Values from experiment

formula, source, value [MPa/K]
"PbF2 (Fm-3m): Approximate temperature slope dPt/dT of the observed pressure at which fluorite β-PbF2 transforms to orthorhombic Pnma α-PbF2 on compression (a sluggish change, so not the equilibrium boundary); negative means less pressure is needed when hotter", measured, -3.6